EuAl4 (I4/mmm, powder, tetragonal BaAl4/ThCr2Si2 type, 300 K) was studied experimentally, and its unit cell equals a = 4.4 Å, c = 11.17 Å. YbGa (P4/mmm) was studied experimentally, and its unit cell equals a = 3.42 Å, c = 3.94 Å, 23.0 Å³ per atom.